| Material | $E_g$ (eV) |
|---|---|
| CsEuCl3 | 2.91 |
| Cu2EuGeSe4 | 1.74 |